Forbidden gap
- CsPbBr1.2Cl1.8: 2.65 eV
- potassium chloride (KCl): 8.5 eV
- Rb₄CuSb₂Cl₁₂: 0.9 eV
- Cs3Sb1.86Bi0.14Cl9: 2.88 eV
- Bi₁₂O₁₅Cl₆: 2.54 eV
- tin dichloride (SnCl₂): 3.9 eV
- cobalt titanate (CoTiO₃): 2.25 eV
- Co₂Ge₃Te₃: 0.77 eV
- Co₃Si: 0 eV
- CoGa₃: 0 eV